Reported measurements

In the laboratory, La2Sb (I4/mmm, polycrystal, 300 K) shows a resistivity of 220 μΩ cm.

In the laboratory, Pt3Tl2 (P63/mmc, hexagonal Pt3Tl2 type, in the basal plane, 300 K) shows a resistivity of 120 μΩ cm.

In the laboratory, Pr4Ni3O10 (P21/c, in the basal plane, 300 K) shows a resistivity of 1550 μΩ cm.

According to lab measurements, LaVSb3 (Pbcm, along c, 300 K) has a resistivity of 87 μΩ cm.